What is the band gap of AgGaSnSe4? It is 1.7 eV. Ce4Se3O4 is a semiconductor with a band gap of 1.69 eV.